Values from experiment

By experiment, one obtains for CaNb2O6 (Pbcn, nanostructure) a static permittivity of 16. Measurements on Sr5Ta3.5Nb0.5O15 (P-3m1) yield a static permittivity of 34.9. Measurements on Y2SiO5 (C2/c, middle principal value) yield a static permittivity of 10.96. By experiment, one obtains for BN (F-43m) a static permittivity of 6.8. Measurements on KMnF3 (Pm-3m) yield a static permittivity of 9.75. Measurements on Sr(NO3)2 (Pa-3, powder, 292 K) yield a static permittivity of 5.33. Measurements on Sr9Ce2Ti12O36 (R-3c, ceramic, trigonal tilted perovskite, A-site deficient, 30 K) yield a static permittivity of 240. Measurements on KTa0.51Nb0.49O3 (P4mm, along c, 295 K) yield a static permittivity of 350.